Reported measurements

composition, source, value [muB per Ir atom]
"Co (P63/mmc): Slope of the mean magnetic moment per atom against Ir atomic fraction in hcp Co-Ir alloys, linear over 0 to 35 at.% Ir; equal to the change in total moment per Co atom replaced by Ir (negative means the moment falls)", experimental, -2.59